Laboratory data

[measured] C7H4O (P21/c, 230 K): unit cell = 9.9 Å³ per atom